FeAgO₂ and Ag₂ZnSiS₄ have band gaps of 1.82 and 3.28 eV, respectively.

The conduction band of AgScO₂ lies 3.8 eV above its valence band.

Consider Ag0.5In0.5ZnS2, which has a band gap of 1.95 eV.

How wide is the band gap in ZnCu1.6Ag0.4SnSe4? It's approximately 0.95 eV.

Take the band gap of Cs1.96K0.04AgBiBr6 to be about 1.75 eV.